Band gap
- GeS2: 3.4 eV
- BaHf0.365Zr0.635S3: 1.89 eV
- SrScCuS3: 2.24 eV
- Mg(ScS2)2: 3.0 eV
- AgGaGeS4: 2.8 eV
- Ag2SO4: 3.86 eV
- BaHf0.45Zr0.55S3: 1.88 eV
- CdSnSBr2: 2.72 eV
- Cu3BiS3: 1.2 eV
- K2Na2Sn3S8: 2.38 eV